Some typical values of the band gap are 0.65 eV for Pu2TeO2, 0 eV for PuPt3, 2.42 eV for RbEr2AsS7 and 3.62 eV for RbPb2Cl2Br3.